LaSO
Band gap: 2.56 eV

PdSSe
Band gap: 0.65 eV